Values from experiment

composition & method & unit cell \\
\hline
C14H18Cl2N2Pd (P-1, 296 K) & experiment & 10.57 Å³ per atom \\
NdCoB5O10 (P21/c) & experiment & 9.17 Å³ per atom \\
Na2Co2B12O21 (C2/c, 295 K) & experiment & 9.98 Å³ per atom \\
Al2SiO4.58F1.42H0.58 (Pnma) & experiment & c = 4.662 Å \\